Lithium gallium telluride (LiGaTe₂) has a forbidden gap of 2.31 eV.

Bi₂Ga₄O₉ possesses a forbidden gap of around 2.75 eV.